Experimental results

Experiments find that ZrTiO4 (Pbcn, along a, 298 to 873 K) has a linear thermal expansion coefficient of 7.3 10⁻⁶/K.
Experiments find that Zn (P63/mmc, in the basal plane, 253 to 293 K) has a linear thermal expansion coefficient of 12.5 10⁻⁶/K.
Experiments find that AlN (P63mc, film, in the basal plane, 298 to 673 K) has a linear thermal expansion coefficient of 4.65 10⁻⁶/K.
Experiment gives YB2 (P6/mmm, along c, 300 to 900 K) a linear thermal expansion coefficient of 8.5 10⁻⁶/K.
Experiments find that Mg2SiO4 (Pnma, powder, along b, 298 K) has a linear thermal expansion coefficient of 8.9 10⁻⁶/K.
Experiment gives Ti3AlCN (P63/mmc, along c, 298 to 1073 K) a linear thermal expansion coefficient of 11.3 10⁻⁶/K.
Experiment gives PrNbO4 (C2/c, polycrystal, 97.5% dense, 323 to 973 K) a linear thermal expansion coefficient of 15.8 10⁻⁶/K.
Experiments find that PbTi0.9V0.1O3 (P4mm, 298 to 823 K) has a linear thermal expansion coefficient of -12.5 10⁻⁶/K.
Experiment gives CaCO3 (Pnma, powder, along b, 298 to 750 K) a linear thermal expansion coefficient of 9.8 10⁻⁶/K.
Experiments find that HfB2 (P6/mmm, powder, in the basal plane, 300 K) has a linear thermal expansion coefficient of 5.2 10⁻⁶/K.
Experiment gives As8S8.1 (C2/c, 303 K) a linear thermal expansion coefficient of 39.7 10⁻⁶/K.
Experiment gives FeSO4(H2O) (C2/c, monoclinic kieserite type (alpha), 293 K) a linear thermal expansion coefficient of 15.5 10⁻⁶/K.
Experiments find that Ir (Fm-3m, 298 K) has a linear thermal expansion coefficient of 6.4 10⁻⁶/K.
Experiments find that ThSiO4 (I41/amd, in the basal plane, 298 to 773 K) has a linear thermal expansion coefficient of 2.5 10⁻⁶/K.
Experiments find that FeS2 (Pa-3, powder, 298 to 773 K) has a linear thermal expansion coefficient of 12.5 10⁻⁶/K.
Experiment gives FeAsS (P21/c, along b, 300 to 673 K) a linear thermal expansion coefficient of 8 10⁻⁶/K.